SrIr4In2Ge4 (Eg = 0.25 eV) is a narrow-gap material.

Ga0.90In0.10Se possesses a forbidden gap of 1.92 eV.

YbIn5Co is metallic, so its forbidden gap is 0 eV.

The accepted value for the forbidden gap of Tl0.8In0.8Sn0.2Se2 is around 1.79 eV.

NaInS2 is a semiconductor. Its forbidden gap is 2.3 eV.

La2Ni2In is metallic, so its forbidden gap is 0 eV.